What is the forbidden gap of CsLi0.2W1.8O6? It is around 3.5 eV.

Cs2Cd3Te4's forbidden gap is approximately 2.45 eV.